SrFBiS₂
Band gap: 1.07 eV

calcium difluoride
Band gap: 12.0 eV

Sr₂SnS₃F₂
Band gap: 3.06 eV

Hg₃NbF₆
Band gap: 0 eV